CsBa2GeS4Cl
Energy gap: 3.33 eV

Ba2DySbO6
Energy gap: 4.52 eV